Table 8. Band gap of some solids
Material	Eg (eV)
Ge2SeS	1.28
Cu2ZnSnSe4	1.0